Table 9. Band gap of some solids
Material	$E_g$ (eV)
CuAlBrCl3	4.39
Ho2Al3Si2	0
Ar	14.2
Ga0.877In0.123As0.112Sb0.888	0.58
RbEuAsS3	2.0
CaNi2As2	0
In3As2P	0.7
LaIrAs	0
LaOs4As12	0
RhAs2	1.15